It takes 0.46 eV to lift an electron across the band gap of Ca2Pb. $E_g$(Ca3AlSb3) = 0.65 eV. CaAlSi has no band gap: it is a metal. It takes around 1.17 eV to lift an electron across the band gap of Ba0.928Ca0.072Si2.